Going from ZnSc2Se4 to Cu2.03Zn1.04Ge0.66Si0.31Se4, the band gap rises from 1.35 eV to 1.47 eV.